Measurements on TaSi2 (P6422) yield a unit cell of a = 4.781 Å, c = 6.567 Å.

Measurements on LuCo2 (Fd-3m) yield a unit cell of a = 7.123 Å, 15.06 Å³ per atom.

By experiment, one obtains for Na2MnCrF7 (P3121) a unit cell of a = 7.421 Å, c = 18.166 Å, 13.13 Å³ per atom.

By experiment, one obtains for C8H8HgN4S2 (Fdd2, 100 K) a unit cell of a = 12.846 Å, b = 21.18 Å, c = 8.384 Å, 12.40 Å³ per atom.

Measurements on SbF3 (Ama2) yield a unit cell of a = 7.26 Å, b = 7.46 Å, c = 4.95 Å.

By experiment, one obtains for C7H3F2N (P-1, 174 K) a unit cell of 11.80 Å³ per atom.

Measurements on ScV0.2P0.8O4 (I41/amd) yield a unit cell of a = 6.598 Å, c = 5.846 Å.

By experiment, one obtains for Mn0.9Fe0.1NiGe (P63/mmc) a unit cell of a = 4.07 Å, c = 5.36 Å.

By experiment, one obtains for TiCo2Ge (Fm-3m, powder) a unit cell of a = 5.811 Å.

Measurements on NbPSe (Immm) yield a unit cell of a = 3.462 Å, b = 4.821 Å, c = 12.33 Å, 17.15 Å³ per atom.

By experiment, one obtains for YCrO3 (Pnma, powder, orthorhombic perovskite, Pnma setting, 12 K) a unit cell of a = 5.519 Å, b = 7.521 Å, c = 5.232 Å.

By experiment, one obtains for KCuC2 (P42/mmc, powder, 298 K) a unit cell of a = 4.91 Å, c = 7.608 Å.

By experiment, one obtains for ZrRh3 (Pm-3m) a unit cell of a = 3.927 Å, 15.14 Å³ per atom.

By experiment, one obtains for Ba2NiReO6 (Fm-3m) a unit cell of a = 8.053 Å.

Measurements on C10H9NO3 (P-1, 293 K) yield a unit cell of 9.69 Å³ per atom.

By experiment, one obtains for ThCo1.76Sn1.96 (P4/nmm, 295 K) a unit cell of a = 4.43 Å, c = 9.738 Å.

By experiment, one obtains for Sr3Ir4Sn13 (Pm-3n, cubic I phase (high temperature)) a unit cell of a = 9.797 Å.

By experiment, one obtains for Y11Co4In9 (Cmmm, powder, 295 K) a unit cell of a = 14.386 Å, b = 21.576 Å, c = 3.628 Å.

Measurements on Hg2ClO (C2/c) yield a unit cell of 20.11 Å³ per atom.

By experiment, one obtains for AsH7C2O2 (C2/c, 200 K) a unit cell of 9.77 Å³ per atom.

Measurements on Cs3MnBr5 (I4/mcm, powder, 295 K) yield a unit cell of a = 9.596 Å, c = 15.57 Å.

By experiment, one obtains for Sc3Mn2Ga6 (Pnma) a unit cell of a = 8.051 Å, b = 8.533 Å, c = 10.607 Å, 16.56 Å³ per atom.

By experiment, one obtains for NaCaIrH6 (F-43m, powder) a unit cell of a = 7.23 Å.

Measurements on Bi2WO6 (Pca21) yield a unit cell of a = 5.437 Å, b = 16.43 Å, c = 5.458 Å, 13.55 Å³ per atom.